manganese metavanadate
Gap: 1.31 eV

copper(II) orthovanadate
Gap: 2.0 eV

vanadium(III) iodide
Gap: 0.7 eV

GaV₄Se₈
Gap: 0.17 eV